MoC0.5
Band gap: 0 eV

Al4SiC4
Band gap: 2.5 eV